Table 6. Band gap of some solids
Material	Eg (eV)
Ru2Si3 (orthorhombic)	1.08
RuSb2	0.3
Cr3Ru	0
BiRu	0
HfRuP	0
URuSn	0
CeRu3Si2	0
YB2Ru3	0
LaRu4As12	0
Pb2Ru2O6.5	0